composition, source, unit cell
"K2CuH12Se2O14 (P21/c, 85 K)", measured, 11.1 Å³ per atom
Cd0.37Mn0.63Te (F-43m), measured, a = 6.4 Å